Values from experiment

composition & method & value [mol% ZnSe] \\
\hline
GaAgSe2 (I-42d, polycrystal, 870 K): Solubility limit of ZnSe in chalcopyrite AgGaSe2 at 870 K, in mol% ZnSe along the AgGaSe2-ZnSe join (Zn replaces Ag and Ga in equal numbers, not Ag alone) & experiment & 22 \\